Eg(Y₄AlSiNO₈) = 4.56 eV. ThIrSi has no gap: it is a metal. Ba0.35Sr0.65Si2 is characterized by a gap of 1.15 eV. Na₃Si₁₇ is a metallic conductor, and has no gap. The gap of CePtSi is 0 eV, as it is metallic. The gap of calcium magnesium silicide is 0.26 eV.